Nd2O3 exhibits a band gap of 4.6 eV. With a band gap of 3.5 eV, CaTiO3 is a wide-gap material. The band gap of GdFe2BiO6 is 1.8 eV. For CoTa2O6, Eg = 3.22 eV. Consider BaSr2Sc2Cu2S2O5, which has a band gap of 3.21 eV. The band gap of Sr0.95La0.05TiO3 is 3.02 eV.